With a bandgap of 1.32 eV, Pb5Sb4S11 is a semiconductor.

With a bandgap of 0.43 eV, Ca5Ga2Sb6 is a narrow-gap material.

Sb4Cl2O5 is characterized by a bandgap of 3.4 eV.

The bandgap in KHgSb amounts to around 0.2 eV.